The energy gap of LaCuGa3 is 0 eV, as it is metallic. CuBi2O4 (Eg = 1.75 eV) is a semiconductor. The accepted value for the energy gap of Cu3ScS3 is 1.86 eV. The conduction band of BaScCuS3 lies 2.06 eV above its valence band.